LaSb is a metal (Eg = 0 eV).

The accepted value for the band gap of LaI3 is 3.3 eV.

La5Rh4 has a band gap of 0 eV. It is a metal.

What is the band gap of LaB4? It has none, as it is a metal.

LaBrC is a metallic conductor, and has no band gap.

La2Co2Se2O3 has a 1.4 eV band gap.